C2RhU2 has a band gap of 0 eV. It is a metal.

CeRhSn2 is a metal ($E_g$ = 0 eV).

LuRhO3 is a semiconductor with a band gap of 2.2 eV.

For GeRh, the band gap is zero.